Reported measurements

## YCrO3 (Pnma, at 12 K, by neutron diffraction, on a powder, for Cr)
Lab-measured results
ordered moment: 2.5 μB

## LaFeO3 (Pnma, powder, for Fe)
Lab-measured results
ordered moment: 3.8 μB